| Crystal | E_g (eV) |
|---|---|
| Ca3Rh4Sn13 | 0 |
| Ca3AlSb3 | 0.65 |
| Ca5Ga2Sb6 | 0.43 |
| Ca2FeOsO6 | 1.2 |
| tricalcium divanadate | 3.55 |
| barium calcium tungsten oxide | 3.6 |